How wide is the band gap in BaZr0.5Sn0.5O3? It's around 4.2 eV.

Consider Ba2ThS6, which has a band gap of 2.46 eV.